Bandgap
- Cu₂EuGeSe₄: 1.74 eV
- KEuPSe₄: 1.88 eV